Sr0.93La0.07TiO3
Band gap: 3.15 eV

Bi3TiNbO9
Band gap: 3.1 eV

Bi4Ti3O12
Band gap: 3.1 eV

Na2Ti6O13
Band gap: 3.5 eV